Bandgap
- Gd4Ti(SeO)4: 0.38 eV
- Sr3Ge2O4Se3: 2.96 eV
- LaTa3O9: 3.87 eV
- LaGaS2O: 3.0 eV
- Ca3Cu2O4Cl2: 1.4 eV
- SrBi2Nb2O9: 3.43 eV